The band gap in GaFeO3 amounts to approximately 2.7 eV.

For ytterbium ferrite (YbFeO3), the band gap is 2.1 eV.

FeGa2.466Al0.534 exhibits a band gap of around 0.35 eV.

How wide is the band gap in monocalcium ferrite (CaFe2O4)? It's about 1.9 eV.